Measured properties

Ge2Sb2Te5 (P-3m1, 293 K): Measured degree of Ge/Sb order in trigonal Ge2Sb2Te5 at room temperature: Ge occupancy of the inner cation site, near the centre of the nine-layer block (1 would be full order with Ge inside and Sb beside the van der Waals gap, 0.5 random mixing, 0 the reverse order); uncertainty 0.04, with Sb refined to 0.36 on the same site by measurement -> value 0.6 site occupancy fraction